Reported measurements

According to lab measurements, Cu2O (Pn-3m, elastic) has a Debye temperature of 181 K.
According to lab measurements, FeSi (P213, elastic) has a Debye temperature of 690 K.
In the laboratory, K2Cr3As3 (P-6m2, ceramic, hexagonal quasi-one-dimensional, calorimetric) shows a Debye temperature of 215 K.
According to lab measurements, CuMnAs (Pnma, orthorhombic TiNiSi-type, calorimetric) has a Debye temperature of 274 K.
In the laboratory, Ti2AlC (P63/mmc, polycrystal, calorimetric) shows a Debye temperature of 619 K.
In the laboratory, ZrP1.54S0.46 (P4/nmm, tetragonal PbFCl type, calorimetric) shows a Debye temperature of 477 K.
According to lab measurements, LaPtSi (I41md, polycrystal, calorimetric) has a Debye temperature of 245 K.
In the laboratory, TaSe2 (P-1, 1T, commensurate CDW (star-of-David), triclinic AC stacking, calorimetric) shows a Debye temperature of 206 K.
According to lab measurements, Ti3AlCN (P63/mmc, calorimetric) has a Debye temperature of 685 K.
In the laboratory, LaIrAl4Si2 (P4/mmm, tetragonal, isostructural to EuIrAl4Si2, calorimetric) shows a Debye temperature of 421 K.
According to lab measurements, Mo8Ga41 (R-3, V8Ga41 type, calorimetric) has a Debye temperature of 201 K.
According to lab measurements, ThC (Fm-3m, calorimetric) has a Debye temperature of 262 K.
According to lab measurements, Pb0.6Sn0.4Se0.6Te0.4 (Fm-3m, elastic) has a Debye temperature of 188.1 K.
According to lab measurements, BaFe2As2 (I4/mmm, in the antiferromagnetic phase, from the low-temperature heat capacity, on a single crystal) has a Debye temperature of 297 K.
According to lab measurements, YNiC2 (Cm, calorimetric) has a Debye temperature of 582 K.
In the laboratory, Au0.15Pd0.85Te2 (P-3m1, calorimetric) shows a Debye temperature of 210 K.
According to lab measurements, Ni0.35Co0.65 (Fm-3m, face-centered cubic solid solution, calorimetric) has a Debye temperature of 433 K.
In the laboratory, Fe (Im-3m, elastic) shows a Debye temperature of 472 K.
According to lab measurements, MnGa4 (Im-3m, cubic PtHg4 type, calorimetric) has a Debye temperature of 389 K.
In the laboratory, La3Bi4Pt3 (I-43d, cubic I-43d, calorimetric) shows a Debye temperature of 175 K.
In the laboratory, Co1.25Ge (P213, calorimetric) shows a Debye temperature of 403 K.
According to lab measurements, TaSe2 (P-3m1, calorimetric) has a Debye temperature of 206 K.
According to lab measurements, LaCu3Ru4O12 (Im-3, polycrystal, calorimetric) has a Debye temperature of 480 K.
According to lab measurements, V3AsN (Cmcm, polycrystal, calorimetric) has a Debye temperature of 364 K.
In the laboratory, Si (Ia-3, polycrystal, calorimetric) shows a Debye temperature of 517 K.
In the laboratory, La3Co4Sn13 (Pm-3n, ceramic, cubic skutterudite-related (Remeika phase), calorimetric) shows a Debye temperature of 268 K.
According to lab measurements, CrRhAs (P-62m, calorimetric) has a Debye temperature of 232 K.
In the laboratory, Fe2.76Ge0.94Te2 (P63/mmc, calorimetric) shows a Debye temperature of 234 K.
In the laboratory, KNi2Se2 (I4/mmm, powder, ThCr2Si2-type tetragonal, calorimetric) shows a Debye temperature of 211 K.
According to lab measurements, U3Si2 (P4/mbm, ceramic, tetragonal U3Si2, calorimetric) has a Debye temperature of 197 K.
According to lab measurements, Fe0.712Ni0.288 (Fm-3m, elastic) has a Debye temperature of 435 K.
In the laboratory, Pb0.3Sn0.7Se0.3Te0.7 (Fm-3m, elastic) shows a Debye temperature of 186.7 K.